{"formula": "BeO (P63mc): Enthalpy of the transition from wurtzite (alpha) BeO to tetragonal P42/mnm (beta) BeO at about 2107 degC, H(beta) minus H(alpha); positive means heat is absorbed on forming beta; uncertainty 10 cal/g", "source": "experimental", "value [cal/g]": 56}